Values from experiment

In the laboratory, EuS (Fm-3m, as a mean from 0 to 13.5 GPa, at room temperature, by optical absorption, on a pressed powder) shows a pressure slope of the gap of -89 meV/GPa.
In the laboratory, YVO4 (I41/amd, by optical absorption, on a single crystal) shows a pressure slope of the gap of 18.7 meV/GPa.